Ru₂YZn₂₀ has no band gap: it is a metal. TiSiRu₂ is a narrow-gap material whose band gap is 0.24 eV. Ru₂Ge₃ (high-temperature) (Eg = 0.34 eV) is a narrow-gap material. B₄LuRu₄ is metallic, so its band gap is 0 eV. The band gap of ScRuSi is 0 eV, as it is metallic. RuS₂ possesses a band gap of approximately 1.3 eV.